## GdOF (R-3m, powder, 298 K)
Measured results
formation enthalpy: -1201 kJ/mol

## KH (Fm-3m, powder)
Measured results
formation enthalpy: -57.7 kJ/mol

## ErSb (Fm-3m)
Measured results
formation enthalpy: -218 kJ/mol

## Li17Sn4 (F-43m, powder)
Measured results
formation enthalpy: -825.3 kJ/mol

## Al4C3 (R-3m, powder, 298.15 K)
Measured results
formation enthalpy: -208 kJ/mol

## YF3 (Pnma, 298.15 K)
Measured results
formation enthalpy: -1718 kJ/mol

## TiS (P63/mmc)
Measured results
formation enthalpy: -269.8 kJ/mol

## AlHO2 (Cmc21, powder)
Measured results
formation enthalpy: -995.3 kJ/mol

## AgNO2 (Imm2, 298.15 K)
Measured results
formation enthalpy: -45.08 kJ/mol

## Y5Sb3 (P63/mcm, powder)
Measured results
formation enthalpy: -888.4 kJ/mol

## Tb2O3 (Ia-3, powder, 298.15 K)
Measured results
formation enthalpy: -1865 kJ/mol

## LiCu2O2 (Pnma, powder, 298 K)
Measured results
formation enthalpy: -555.8 kJ/mol

## Ga7Te10 (R32, relying on a tabulated enthalpy of Ga₂Te₃, at 298 K, by the electromotive force method)
Measured results
formation enthalpy: -958 kJ/mol

## Li2B4O7 (I41cd, 298.15 K)
Measured results
formation enthalpy: -3390 kJ/mol

## Al3Sc (Pm-3m, L12 ordered cubic, 300 K)
Measured results
formation enthalpy: -174 kJ/mol

## GeP (C2/m, 298 K)
Measured results
formation enthalpy: -24.37 kJ/mol

## MoSi2 (I4/mmm, give or take 0.016, at 298 K, by combustion calorimetry)
Measured results
formation enthalpy: -137 kJ/mol

## AuCu (P4/mmm)
Measured results
formation enthalpy: -18 kJ/mol

## Na4UO5 (I4/m, 298.15 K)
Measured results
formation enthalpy: -2457 kJ/mol

## KUF6 (C2/m, 298.15 K)
Measured results
formation enthalpy: -2715 kJ/mol

## Al2Se3 (Cc, 298 K)
Measured results
formation enthalpy: -569 kJ/mol

## GdIr2 (Fd-3m, powder)
Measured results
formation enthalpy: -210 kJ/mol

## Sb2Te3 (R-3m, powder, 298 K)
Measured results
formation enthalpy: -59.05 kJ/mol

## Y2.94Th0.06Fe5O12 (Ia-3d, doped, cubic garnet, 298 K)
Measured results
formation enthalpy: -4992 kJ/mol